Measured properties

compound	ordered moment (experimental) [μB]
UAs (Fm-3m, for U)	2.2
Fe2P (P-62m, for Fe, 77 K)	1.7
Ba2MnMoO6 (Fm-3m, in a non-collinear model, at 1.5 K, by neutron diffraction, on a powder, for Mn)	3.9
Fe3.3Sn (P63/mmc, for Fe, 5 K)	2.4
PdCrO2 (R-3m, delafossite, for Cr, 2 K)	2.2
CoFeMnAl (F-43m, for Co, 295 K)	0.77
MnPt3 (Pm-3m, at 77 K, by neutron diffraction, for Pt)	0.17
EuCr2As2 (I4/mmm, tetragonal ThCr2Si2 type, for Cr)	1.7
Fe3S4 (Fd-3m, powder, for Fe, 10 K)	3
TbGe2Pt (Immm, give or take 0.2, the larger of two sites' moments, in a sine-wave modulation, at 1.5 K, by neutron diffraction, on a powder, for Tb)	9
LiCrTe2 (P-3m1, powder, for Cr, 4 K)	2.4
EuFe2As2 (Fmmm, 122-type, low-temperature spin-density-wave state, for Eu, 2 K)	6.6
FeAs (Pnma, taking the order as a simple spiral, at 4 K, by neutron diffraction, on a powder, for Fe)	0.5
URhGe (Pnma, orthorhombic TiNiSi type, for U)	0.4
AgCrSe2 (R3m, powder, hexagonal delafossite-type, polar R3m, for Cr, 1.5 K)	2.5
Fe2AlB2 (Cmmm, powder, for Fe, 8 K)	1.3
NdMn7O12 (C2/m, powder, monoclinic quadruple perovskite I2/m, for Nd, 1.5 K)	0.84
Co3Sn2S2 (R-3m, rhombohedral shandite-type, kagome Co layers, for Co, 2 K)	0.32
Eu2SiO4 (P21/c, for Eu)	6.5
ErTiSi (P4/nmm, powder, for Er, 2 K)	8.4
CeRhIn5 (P4/mmm, for Ce)	0.75
Sr2CuTeO6 (I4/m, powder, tetragonal double perovskite, for Cu, 1.5 K)	0.69
LiCoPO4 (Pnma, olivine, orthorhombic, for Co, 2 K)	3.5
NiCl2 (R-3m, for Ni)	2.1
Pr2Mn2Se2O3 (I4/mmm, in a slightly orthorhombic low-temperature phase, at 12 K, by neutron diffraction, on a powder, for Mn)	4.2
CeRh2Si2 (I4/mmm, roughly, for Ce)	1.4
Fe3BO5 (Pnma, powder, low-temperature charge-ordered ludwigite, doubled c, for Fe, 10 K)	3.3
Fe2P (P-62m, for Fe, 77 K)	0.92
Fe2N (Pbcn, for Fe)	0.06
Ca2Sr2IrO6 (R-3, K4CdCl6-derived rhombohedral, for Ir)	0.66
Co3Sn2S2 (R-3m, rhombohedral shandite, for Co)	0.3
ZrMn6Sn5.8In0.2 (P6/mmm, for Mn, 2 K)	2.1